| Compound | E_g (eV) |
|---|---|
| B₄NdRh₄ | 0 |
| RhTe₂ | 0 |